The accepted value for the bandgap of Al0.8Ga0.2Sb is 1.49 eV. What is the bandgap of EuAuSb? It has none, as it is a metal. For MgAgSb, the bandgap is 0.16 eV. SiSbTe3 is a semiconductor with a bandgap of about 0.6 eV.